| Compound | Eg (eV) |
|---|---|
| calcium pyroniobate (Ca2Nb2O7) | 4.3 |
| magnesium dititanate | 3.6 |
| CsTe2O6 | 1.36 |
| Lu2SO2 | 4.48 |
| caesium metavanadate | 3.1 |
| bismuth cobaltate (BiCoO3) | 1.7 |